compound	elastic constant C12 (measured) [GPa]
Fe0.71Ni0.29 (Fm-3m)	88.8